Scandium niobate (ScNbO4) ($E_g$ = 4.8 eV) is a wide-gap material.

Lanthanum monoxide is a metal ($E_g$ = 0 eV).

Gadolinium copper oxide (Gd2CuO4) is a semiconductor whose band gap is about 1.41 eV.

SrGeOS2 is characterized by a band gap of approximately 3.9 eV.

BiPO4 (P21/c) exhibits a band gap of 3.85 eV.

$E_g$(Lu0.5Tb0.5VO4) = 3.0 eV.